Cs2LiYCl6 possesses a band gap of approximately 7.5 eV.

Cs2WO1.3Cl4.7 is known to have a band gap of approximately 1.35 eV.

LiCl is an insulator with a band gap of 9.4 eV.

With a band gap of 3.88 eV, Na3Sn2ClF6 is a wide-gap material.